It takes around 2.5 eV to lift an electron across the energy gap of Cs2Tl2Cl6. The accepted value for the energy gap of Cs2FeP2Se6 is about 2.02 eV. How wide is the energy gap in CsIO2F2? It's 4.5 eV. CsNbWO6 is a wide-gap material whose energy gap is 3.5 eV. Caesium cadmium bromide is known to have an energy gap of approximately 4.1 eV. CsCdCeSe3 is a semiconductor whose energy gap is 2.4 eV. Cs2Sb2Sn3S10 is a semiconductor whose energy gap is 2.34 eV. Cesium is a metallic conductor, and has no energy gap. CsCdGdSe3 exhibits an energy gap of around 2.6 eV. Tricesium antimonide possesses an energy gap of around 1.6 eV.